Values from experiment

- YCrB4 (Pbam): band gap (experimental) 0.17 eV
- Ag2WO4 (Fd-3m, powder, diffuse reflectance): band gap (experimental) 3.21 eV